For rubidium bromide, the energy gap is 7.4 eV.

Bismuth selenide (Bi2Se3) is a narrow-gap material whose energy gap is 0.27 eV.

BiOBr0.625I0.375 has a 1.84 eV energy gap.

The accepted value for the energy gap of Bi0.3Sb1.7Te3 is approximately 0.2 eV.